Reported measurements

Li3TaO4 (C2/c, powder): Solubility limit of Nb on the Ta site of monoclinic Li3TaO4: the largest x at which Li3Ta(1-x)Nb(x)O4 synthesised at 1273 K keeps the single monoclinic (C2/c) phase; from x = 0.6 to 0.8 it coexists with the cubic Li3NbO4-type phase | measured | value 0.6 Nb fraction x on the Ta site